Cr5Ru3 is a metal (E_g = 0 eV). The band gap in Si4P4Ru amounts to around 1.9 eV.